composition, source, elastic constant C12 [GPa]
"Sc (P63/mmc, 295 K)", lab-measured, 39.7